LaAuSb2 is metallic, so its gap is 0 eV. Gold (Au) is metallic, so its gap is 0 eV. The gap of CsCdAuS2 is 3.06 eV. Cesium auride exhibits a gap of 2.5 eV. What is the gap of AuZn3? It has none, as it is a metal. Au5Sn has no gap: it is a metal.